| Crystal | $E_g$ (eV) |
|---|---|
| KBa₂Ta₃O₁₀ | 3.5 |
| TaIrGe | 1.64 |
| Ta₂Re₃ | 0 |
| Cd₂Ta₂O₇ | 3.35 |